Going from Ba₂As₂S₅ to NaAsS₂, the gap rises from 2.02 eV to 2.23 eV. RbFe₂As₂ is a metallic conductor, and has no gap. CsEuAsS₃ is a semiconductor whose gap is around 2.0 eV. The conduction band of RbZn₄As₃ lies 0.58 eV above its valence band. UAsS is a metal ($E_g$ = 0 eV). The gap of MoAs₂ is 0 eV, as it is metallic. GeAs has a wider gap (0.8 eV) than As0.41P0.59 (0.19 eV). SiAs is a semiconductor with a gap of approximately 1.45 eV.